Measurements on AuBrF6 (P21) yield a unit cell of 16.37 Å³ per atom.